| Compound | Band gap (eV) |
|---|---|
| Sr2FeGe2S6O | 2.24 |
| CaRuO3 | 0 |
| CaTa2O6 | 4.0 |
| Ag2CrO4 | 1.8 |
| Cu3V2O8 | 2.0 |
| Ca2Sb2O2S3 | 2.36 |
| Y3Sc2Al3O12 | 6.0 |
| Ba2In2Si3O10S | 4.64 |
| Ce2TeO2 | 2.1 |
| Ag2Mo2O7 | 2.63 |